RbBiGeS4 is characterized by an energy gap of 2.23 eV. The energy gap of europium monosulfide is 1.65 eV. Another example is PbTe0.5Se0.35S0.15, with an energy gap of 0.33 eV. $E_g$(LiLaSiS4) = 3.71 eV. Nb2PdS5 is metallic, so its energy gap is 0 eV. Ca2SnS4 ($E_g$ = 2.32 eV) is a semiconductor.